Reported measurements

When Sn3Pd (Cmce) is measured, the unit cell is a = 17.147 Å, b = 6.458 Å, c = 6.488 Å, 22.45 Å³ per atom.
Researchers measured Zn4B6O13 (I-43m, 80 K) and found that its unit cell is a = 7.473 Å, 9.07 Å³ per atom.
When Ni2MnIn0.5Fe0.5 (Fm-3m, cubic L2_1, 300 K) is measured, the unit cell is a = 6.021 Å.
Researchers measured Ga3B4Pt9 (P-62c) and found that its unit cell is a = 8.75 Å, c = 6.374 Å, 13.21 Å³ per atom.
When GdNi9In2 (P4/mbm) is measured, the unit cell is a = 8.232 Å, c = 4.834 Å.
Researchers measured Pb0.77Sn0.23Se (Fm-3m, rock salt) and found that its unit cell is a = 6.07 Å.
Researchers measured KFe2Se3 (Cmcm, powder, 5 K) and found that its unit cell is a = 9.3 Å, b = 11.41 Å, c = 5.6 Å.
Researchers measured Hf(MoO4)2 (Pmn21, powder, 295 K) and found that its unit cell is a = 5.852 Å, b = 7.306 Å, c = 9.073 Å.
When TiCo2Si (Fm-3m, powder) is measured, the unit cell is a = 5.729 Å.
When SrNb2O6 (P21/m) is measured, the unit cell is 13.18 Å³ per atom.
When SrPt4As6 (C2/c) is measured, the unit cell is a = 8.582 Å.
Researchers measured La3Sn7 (Cmmm, polycrystal) and found that its unit cell is a = 4.578 Å, b = 26.284 Å, c = 4.68 Å.
Researchers measured Co3Sn2SeS (R-3m) and found that its unit cell is a = 5.4 Å, c = 13.494 Å.
When Fe2SiO4 (Pnma) is measured, the unit cell is a = 10.479 Å, b = 6.087 Å, c = 4.819 Å, 10.98 Å³ per atom.
When Na3MgC2ClO6 (Fd-3) is measured, the unit cell is a = 14.069 Å, 13.39 Å³ per atom.
When C (Fmmm) is measured, the unit cell is a = 2.456 Å, b = 4.254 Å, c = 6.696 Å, 8.74 Å³ per atom.